Measured properties

By experiment, one obtains for K3As (P63/mmc, 298 K) a formation enthalpy of -190 kJ/mol.
Measurements on SiC (F-43m, give or take 0.033, at 298 K) yield a formation enthalpy of -73.1 kJ/mol.
Measurements on PtSn (P63/mmc, 298 K) yield a formation enthalpy of -117.2 kJ/mol.
By experiment, one obtains for ReH4NO4 (I41/a) a formation enthalpy of -975.5 kJ/mol.
By experiment, one obtains for Mo2.535Pt1.465 (P63/mmc, 298.15 K) a formation enthalpy of -104.4 kJ/mol.
Measurements on NaHg2 (P6/mmm, at room temperature) yield a formation enthalpy of -75 kJ/mol.
By experiment, one obtains for NbB2 (P6/mmm, 298 K) a formation enthalpy of -255.9 kJ/mol.
Measurements on Na3As (P63cm, powder) yield a formation enthalpy of -200 kJ/mol.